Table 9. Band gap of some solids
Material	Eg (eV)
Sb1.97Cr0.03Te3	0.17
Co2CrAl	0
Cr3Os	0
chromic bromide (CrBr3)	1.48